The band gap is 0 eV for Ti₃Sb, 2.48 eV for PbSbO₂I, 1.65 eV for CsHgSbSe₃ and 0 eV for PdSbSe.